Measured properties

Task: give the experimental result for Sc0.75Ti0.25Al3 (Pm-3m).
Answer: unit cell a = 4.075 Å